In the laboratory, BN (P63/mmc, monolayer, hexagonal monolayer) shows an in-plane stiffness of 290 N/m.